Cs5Cu3Cl6I2
Gap: 3.74 eV

zinc diiodide (ZnI2)
Gap: 4.75 eV